Bandgap
- BiSeI: 1.32 eV
- Cs2SnI0.43Cl5.57: 3.32 eV